compound	lanthanide valence (measured)
YbAlB4 (Pbam, at 20 K)	2.7
CeRu2Si2 (I4/mmm, leaving out any f² contribution, at 1.8 K, by x-ray absorption spectroscopy, on a powder)	3
SmOs4Sb12 (Im-3, roughly, at about 20 K)	2.8